Measured properties

composition, source, unit cell
"C2H3N5 (P212121, 291 K)", measured, "a = 7.03 Å, b = 9.92 Å, c = 12.47 Å, 10.9 Å³ per atom"